Laboratory data

- CuSiO3 (Pmma): Approximate critical Si fraction 1-x in Ge-rich CuSi1-xGexO3 above which long-range spin-Peierls (dimerised) order is no longer seen; the order survives only for Ge fractions x above about 0.991: value (experimental) 0.009 Si fraction of the Si/Ge site